Experimental results

## LuFe2 (Fd-3m): Magnetic ordering (Curie) temperature of cubic C15 LuFe2 at ambient pressure, below which the Fe moments are aligned parallel (ferromagnetic Fe sublattice)
Lab-measured results
value: 562 K

## NbSe2 (P63/mmc): Superconducting transition temperature of 2H-Mg0.12NbSe2, with 0.12 Mg per formula unit intercalated between the layers (not replacing Nb); lowered from about 6.7 K in the undoped crystal, with no marked change up to 0.06 Mg
Lab-measured results
value: 6.2 K

## MnSi (P213): Helimagnetic ordering temperature under a hydrostatic pressure of 10.2 kbar (29.07 K at ambient pressure)
Lab-measured results
value: 13.5 K

## SrSnO3 (Pnma, powder): Temperature at which bulk SrSnO3 (Pnma at room temperature) changes on heating from tetragonal I4/mcm to the untilted cubic Pm-3m perovskite
Lab-measured results
value: 1295 K

## Fe3GeTe2 (P63/mmc, film, 4 layers): Ferromagnetic Curie temperature of a four-layer (3.2 nm) Fe3GeTe2 sheet (out-of-plane easy axis), lowered from about 220 K in the bulk
Lab-measured results
value: 204 K

## CuGeO3 (Pmma): Spin-Peierls (spin-singlet dimerisation) transition temperature of CuGeO3 with 1.2% of the Cu (not Ge) replaced by Zn; 14.04 K undoped
Lab-measured results
value: 12.2 K

## SbSI (Pnma): Ferroelectric ordering (Curie) temperature of SbSBrxI1-x at x = 1, with all I replaced by Br; Br lowers it from 298 K in SbSI (x = 0)
Lab-measured results
value: 22.8 K

## CrTe (P63/mmc, nanostructure, 100 nm): Ferromagnetic Curie temperature of a single (0001) CrTe crystal 100 nm thick, from the anomalous Hall effect; a 20 micrometre bulk crystal gave 330 K
Lab-measured results
value: 340 K